For Li₃CuO₃, the band gap is 0.88 eV. How wide is the band gap in lanthanum scandium oxide (LaScO₃)? It's 6.0 eV. The band gap in ZnCaOS amounts to 3.7 eV. It takes 1.8 eV to lift an electron across the band gap of strontium niobium oxynitride (SrNbO₂N).